C₁₆H₂₂Br₆F₂N₂Sn
Band gap: 2.58 eV

Na₂HC₃N₃O₃
Band gap: 5.06 eV

tin nitride (Sn₃N₄)
Band gap: 1.55 eV

CaSnN₂
Band gap: 2.3 eV